Forbidden gap
- LAO: 5.6 eV
- Sb5O7I: 3.3 eV
- Gd3WO6Cl3: 3.65 eV
- Sr2ZnGe2OS6: 3.3 eV
- LTB: 10.1 eV
- Rb2Cd(SeO3)2: 4.75 eV